La(FeP)2 is metallic, so its forbidden gap is 0 eV. The forbidden gap of MnP4 (C2/c) is about 0.28 eV. For cadmium tin phosphide (CdSnP2), the forbidden gap is 1.17 eV. BaPS3 ($E_g$ = 4.3 eV) is a wide-gap material.